## InHg (R-3m)
Measured results
melting point: 254 K

## LuAu (Pm-3m)
Measured results
melting point: 2053 K

## K3PrCl6 (Fm-3m)
Measured results
melting point: 944 K

## InSb (F-43m)
Measured results
melting point: 797.1 K

## Pr (Im-3m, polycrystal)
Measured results
melting point: 1208 K

## Ne (Fm-3m)
Measured results
melting point: 25 K

## C12H26 (P-1)
Measured results
melting point: 264.9 K

## MgTi2O5 (Cmcm)
Measured results
melting point: 1963 K